As measured, Mg0.375Mn0.625GeN2 (Pna21, wurtzite-type superstructure, orthorhombic, diffuse reflectance, 300 K) is found to have a band gap of 2.7 eV.
As measured, Ga2O3 (C2/m, beta, monoclinic) is found to have a band gap of 4.85 eV.
As measured, Ge2Sb2Te5 (Fm-3m, FTIR reflectance and ellipsometry) is found to have a band gap of 0.53 eV.
As measured, BaFe1.79Se3 (Pnma, Arrhenius fit of resistivity) is found to have a band gap of 0.3 eV.
As measured, Na3BiO4 (P2/c, powder, monoclinic) is found to have a band gap of 2.61 eV.
AgLaSiS4 (P21/c) was studied experimentally, and its band gap equals 3.33 eV.
As measured, Cs2AgBiCl6 (Fm-3m, powder, cubic double perovskite, optical absorption) is found to have a band gap of 2.77 eV.
As measured, CaMg2AlN3 (P63/mmc, powder, hexagonal layered, split Al site, diffuse reflection spectroscopy, 300 K) is found to have a band gap of 3.54 eV.
As measured, MnSe (F-43m, film) is found to have a band gap of 3.4 eV.
As measured, Mg3N2 (Ia-3, film, 100 nm, optical transmission, 300 K) is found to have a band gap of 2.88 eV.
Cu0.982Ag1.018I2 (F-43m, optical transmittance) was studied experimentally, and its band gap equals 2.81 eV.
ZnS (F-43m, film, Tauc plot of transmittance) was studied experimentally, and its band gap equals 3.74 eV.
As measured, Pb5(SI3)2 (C2/m, diffuse reflectance) is found to have a band gap of 1.73 eV.
As measured, Ti0.99Gd0.01O2 (I41/amd, nanostructure, UV-vis) is found to have a band gap of 3.21 eV.
HfO2 (P21/c, powder, monoclinic, diffuse reflectance, 300 K) was studied experimentally, and its band gap equals 5.31 eV.
As measured, In0.83Ga0.17As (F-43m, photoluminescence peak, 300 K) is found to have a band gap of 0.5 eV.